The bandgap is 2.39 eV in KAgPSe3, against 1.91 eV in GaAs0.6P0.4.

The bandgap of Li3AlP2 is 2.75 eV.

What is the bandgap of SrFe2P2? It has none, as it is a metal.

MoP2 is a metal (E_g = 0 eV).

AgBi(PS3)2 possesses a bandgap of about 1.7 eV.